Values from experiment

Researchers measured CrBiO3 (C2/c, 80 K) and found that its unit cell is 11.77 Å³ per atom.
Researchers measured InAgSe2 (I-42d) and found that its unit cell is a = 6.092 Å, c = 11.64 Å, 27.00 Å³ per atom.
Researchers measured Hg3TeO6 (Ia-3d) and found that its unit cell is a = 13.392 Å, 15.01 Å³ per atom.
When Fe2Cu2Ge4O13 (P21/m, 250 K) is measured, the unit cell is 11.84 Å³ per atom.
Researchers measured Ge4Bi2Te7 (R-3m, powder) and found that its unit cell is a = 4.264 Å, c = 73.271 Å.
When Yb2Au (Pnma) is measured, the unit cell is a = 7.808 Å, b = 4.57 Å, c = 9.409 Å, 27.98 Å³ per atom.
When SiC4H8Br4 (P-421c) is measured, the unit cell is a = 8.729 Å, c = 6.862 Å, 15.38 Å³ per atom.
When Ti2Co (Fd-3m, powder, 295 K) is measured, the unit cell is a = 11.278 Å.
Researchers measured Sr3UTe4O14 (C2/c, 193 K) and found that its unit cell is 17.24 Å³ per atom.
When Hg2Mn2F6S (Fd-3m) is measured, the unit cell is a = 10.955 Å.
When NaH (Fm-3m) is measured, the unit cell is a = 4.88 Å, 14.53 Å³ per atom.
Researchers measured ScPd2Pb (Fm-3m) and found that its unit cell is a = 6.63 Å.
Researchers measured SnSe (Pnma, orthorhombic layered) and found that its unit cell is a = 4.19 Å, b = 4.46 Å, c = 11.57 Å.
When NbGaO4 (C2/m) is measured, the unit cell is a = 12.66 Å, b = 3.792 Å, c = 6.615 Å.
Researchers measured LaI2 (I4/mmm) and found that its unit cell is a = 3.922 Å, c = 13.97 Å, 35.81 Å³ per atom.
When La2Pb2O7 (Fd-3m, powder) is measured, the unit cell is a = 10.968 Å.